Experimental results

## Zn4B6SO12 (I-43m, 40 K)
Experimental results
unit cell: a = 7.63 Å, 9.7 Å³ per atom